Values from experiment

composition	ordered moment (measured) [μB]
Co3(PO4)2 (P21/c, for Co, 4.2 K)	3.49
PbFeO3 (Cmcm, powder, charge-ordered orthorhombic perovskite superstructure, for Fe, 2 K)	3.8
LaCo0.5Rh0.5O2.25 (I4/mcm, powder, anion-deficient tetragonal perovskite, Co/Rh disordered, for Co, 2 K)	1.76
YbMnO3 (P63cm, powder, hexagonal, for Mn, 1.5 K)	3.23